formula & method & unit cell \\
\hline
Ge2Sb2Te5 (P-3m1) & experiment & a = 4.22 Å, c = 17.18 Å \\
Sr2Cu3O5 (Cmmm, powder, 290 K) & experiment & c = 3.46 Å \\
Ca3Al2H12O12 (Ia-3d, 100 K) & experiment & a = 12.539 Å, 8.50 Å³ per atom \\
H7C2NClF (Pbca, 150 K) & experiment & a = 7.621 Å, b = 8.543 Å, c = 14.83 Å, 10.06 Å³ per atom \\
Cs2SnI2Cl2 (I4/mmm) & experiment & a = 5.59 Å, c = 18.898 Å \\
GdAgAs2 (Pnma, powder) & experiment & a = 20.919 Å \\
Mg0.8Cu0.2Cr2O4 (Fd-3m, cubic spinel, 295 K) & experiment & a = 8.33 Å \\
Mg3Al9FeSi5 (P-62m) & experiment & a = 6.64 Å, c = 7.92 Å, 16.80 Å³ per atom \\